Ti2GeC is a metal, with no bandgap. K4GeSe4 exhibits a bandgap of around 2.46 eV. The bandgap in Rb2Ag2GeSe4 amounts to 1.83 eV. What is the bandgap of Fe2Ge2Yb? It has none, as it is a metal. The conduction band of germanium selenide (GeSe) lies 1.16 eV above its valence band. For silver metagermanate, the bandgap is 1.8 eV.